NbCr2 (Fd-3m) | experimental | Poisson's ratio 0.34
Hf3Fe(CuS4)2 (Fd-3m, 298 K) | experimental | Poisson's ratio 0.31
Al2O3 (R-3c) | experimental | Poisson's ratio 0.23
Mg2Si0.3Sn0.665Bi0.035 (Fm-3m, doped, cubic antifluorite, 300 K) | experimental | Poisson's ratio 0.209